Table 6. Band gap of some solids
Material	Eg (eV)
rubidium tetrachloroaurate (RbAuCl₄)	2.37
nickel chloride (NiCl₂)	4.7